LiNiPO4
Bandgap: 5.1 eV

Cd2P3I
Bandgap: 1.74 eV

Al0.44In0.56P
Bandgap: 2.33 eV

ScV0.2P0.8O4
Bandgap: 4.18 eV